| Crystal | Energy gap (eV) |
|---|---|
| barium indium oxide | 2.94 |
| BaZr0.5Sn0.5O3 | 4.2 |
| Rb₂Ba(MoO₄)₂ | 4.4 |
| Bi₂O₃ (α) | 2.85 |
| silver dimolybdate | 2.63 |
| Cd0.5Ca0.5O | 2.83 |
| Ga1.4In0.6O3 | 3.98 |
| titanium oxydifluoride (TiOF₂) | 2.97 |
| Tm(IO₃)₃ | 4.1 |
| iron(II) niobate | 2.08 |